Rb₃Cu₈Se₆ is a metal, with no forbidden gap. For Pb0.6Ge0.4Se, Eg = 0.4 eV. NaK₃Sn₃Se₈ has a 2.2 eV forbidden gap. The conduction band of Pb₇Bi₄Se₁₃ lies 0.29 eV above its valence band.